Forbidden gap
- Ti0.96Cu0.04O2: 3.06 eV
- BaTi(PO4)2: 3.8 eV
- bismuth titanate niobate (Bi3TiNbO9): 3.1 eV
- Ti70Nb30: 0 eV
- titanium silicocarbide: 0 eV
- cobalt titanate (CoTiO3): 2.25 eV
- BT2: 3.4 eV
- titanium aluminide: 0 eV
- Ti0.9688V0.0312O2: 3.22 eV
- Pb2Ti4O9F2: 3.0 eV